Cs3Bi2I6Cl3
Band gap: 2.07 eV

CuTeCl
Band gap: 1.4 eV

Ca3Fe2Cl2O5
Band gap: 2.08 eV

Cs2SnCl4.25Br1.75
Band gap: 3.77 eV

LiCl
Band gap: 9.4 eV

Cs3Sb1.48Bi0.52Cl9
Band gap: 2.83 eV